Laboratory data

- GaN (P63mc, film): Out-of-plane strain along [11-20] of GaN compressed in the (11-20) plane by -1.28e-3 along [1-100] and -7.02e-4 along [0001]; positive is tensile (uncertainty 0.6e-4): value (experimental) 8.88 1e-4 strain